The band gap of ZrAs is 0 eV, as it is metallic.

AgAs2La is a metallic conductor, and has no band gap.